{"formula": "Bi2B3HO8 (Pbca, 293 K)", "source": "measured", "unit cell": "a = 6.027 Å, b = 11.364 Å, c = 19.349 Å, 11.83 Å³ per atom"}